Table 3. Band gap of some solids
Material	$E_g$ (eV)
AsHfOs	0
AsP	0.23
NaAsS2	2.23
NbSiAs	0
Ba2As2S5	2.02
AsPd2	0